YNiBC has no band gap: it is a metal.

Ta2NiS5 is a narrow-gap material with a band gap of 0.27 eV.

Take the band gap of CsNiCl3 to be 3.51 eV.

Ne is an insulator with a band gap of about 21.58 eV.

What is the band gap of NdS? It has none, as it is a metal.

For NdTe2, E_g = 0.48 eV.

Nd2Hf2O7 has a 5.0 eV band gap.

Nd has no band gap: it is a metal.

Take the band gap of Nd2O3 to be 4.6 eV.

NdNiO3 possesses a band gap of 0.2 eV.